Table 8. Band-gap energy of some solids
Material	$E_g$ (eV)
AlMo₃	0
Mo₈Ga₄₁	0